| Compound | Band gap (eV) |
|---|---|
| ThAsSe | 0 |
| zirconium monoarsenide | 0 |
| KSnAsS5 | 2.11 |
| KTiAsO5 | 3.29 |